How wide is the band gap in K2ZnSe2? It's about 3.4 eV. How wide is the band gap in CuLa3GeSe7? It's 2.0 eV. Li2MgSnSe4 is a semiconductor with a band gap of 2.62 eV. In0.8Ga1.2HgSe4's band gap is 1.89 eV.